CdGeAs₂
Band gap: 0.53 eV

As0.19P0.81
Band gap: 0.2 eV